Cs10Ga9H25 (P63/mcm, 298 K) was studied experimentally, and its unit cell equals a = 11.09 Å, c = 18.16 Å, 22.0 Å³ per atom.